NaInO₂
Bandgap: 3.9 eV

Ga0.90In0.10Se
Bandgap: 1.92 eV

YPtIn
Bandgap: 0 eV

In₂Te₃
Bandgap: 1.0 eV